The band gap is 3.85 eV for BaLa4Ti4O15, 3.2 eV for Sr3Ti2O7, 1.0 eV for YTiO3, 0 eV for Ti5Ge3, 0 eV for Ti3Au and 3.94 eV for Ca3Ti2O7.